[experimental] TiSiRu2 (Fm-3m, polycrystal, two-parabolic-band fit to the measured Seebeck coefficient against temperature): band gap = 0.24 eV
[experimental] BaNb2O6 (C2221, powder, diffuse reflectance): band gap = 3.77 eV